Reported measurements

Q: What refractive index has been measured for BaCO3 (Pnma, powder, at 589 nm, middle principal value)?
A: 1.679.

Task: give the experimental result for Na2.99Ca0.01Sr0.01Ce1.11La0.62Nd0.22Pr0.07C4O12F1.17 (P63/mmc, at 589 nm, along c).
Answer: refractive index 1.542

Task: give the experimental result for CaMgAsO4F (C2/c, at 589 nm, greatest principal value).
Answer: refractive index 1.675

Task: give the experimental result for Al0.32Ga0.68As0.02Sb0.98 (F-43m, at 1550 nm, 300 K).
Answer: refractive index 3.6926